Bandgap
- CaFe4Sb12: 0 eV
- FeZnMo3O8: 1.2 eV
- iron(II) chromite: 2.5 eV
- Fe1.4Ga0.6O3: 2.46 eV
- iron diarsenide: 0.2 eV
- YIG: 2.8 eV
- FePd3: 0 eV
- Al2(FeSi)3: 0.18 eV
- cuprous ferrite (CuFeO2): 1.5 eV
- iron(II) sulfide: 0.1 eV